| formula | magnetic order, experimental |
|---|---|
| NdRhSn (P-62m, by neutron diffraction, on a single crystal, at low temperature) | ferromagnetic |
| Tb4PdGa12 (Im-3m, by magnetic measurements, on a single crystal, at low temperature) | antiferromagnetic |
| Pr3Ag4Sn4 (Immm, by neutron diffraction, on a powder) | antiferromagnetic |
| AgErSi (P-62m, by neutron diffraction, on a polycrystal, at low temperature) | antiferromagnetic |
| Fe3O7Yb2 (P63/mmc, of the Fe moments, by magnetisation measurements, for Fe) | ferrimagnetic |
| Ho2Ir2O7 (Fd-3m, powder, cubic pyrochlore, 1.5 K) | antiferromagnetic |
| Gd11Ni4In9 (Cmmm, of the Gd moments, at low temperature, for Gd) | ferrimagnetic |
| U2RhIn8 (P4/mmm, tetragonal Ho2CoGa8-type) | antiferromagnetic |
| Co2MnGa (Fm-3m, L2_1 full Heusler) | ferromagnetic |
| NbMnP (Pnma, orthorhombic Pnma) | antiferromagnetic |
| Ce2Te5 (Cmcm, with moments on only one of two Ce sites, down to 0.05 K, by neutron diffraction, on a powder) | ferromagnetic |
| Ce3Cd2As6 (C2/m, monoclinic vacancy-ordered 112 superstructure) | antiferromagnetic |
| Ba2LaRuO6 (C2/m, in a type IIIa pattern, by neutron diffraction, at low temperature) | antiferromagnetic |
| DySb (Fm-3m, in a type-II pattern) | antiferromagnetic |
| NbNi2Sn (Fm-3m) | none |
| PrRh3B (Pm-3m, down to 2 K, by magnetic susceptibility and magnetisation, on a polycrystal) | none |
| Ni2SnU2 (P4/mbm, of the U moments, with k = (0, 0, 1/2), at 5 K, by neutron diffraction, on a single crystal, for U) | antiferromagnetic |
| Nb2O2F3 (P-1, below 90 K, by magnetic susceptibility) | none |
| AgDySi (P-62m, with k = (0.331, 0.331, 0), by neutron diffraction, on a polycrystal, at low temperature) | antiferromagnetic |
| GePd2Tb (Pnma, in a collinear, commensurate pattern, by neutron diffraction, at low temperature) | antiferromagnetic |
| HfCo2 (Fd-3m) | none |
| NdOs4Sb12 (Im-3, filled skutterudite) | ferromagnetic |
| Pr2Fe17 (R-3m, with Pr and Fe moments parallel) | ferromagnetic |
| TbPO4 (I41/amd, in a phase distorted from the tetragonal one, by optical absorption spectroscopy, on a single crystal, at low temperature) | antiferromagnetic |